Ag₂In₂SiSe₆ has a band gap of 1.68 eV. Ti₂InN has no band gap: it is a metal.